Some typical values of the band gap are 1.9 eV for InS, 1.73 eV for HfS1.66Se0.34, 1.88 eV for BaHf0.331Zr0.669S3, 1.1 eV for Sn2S3, 2.38 eV for Yb2S3 and 1.3 eV for Cu(NCS)2.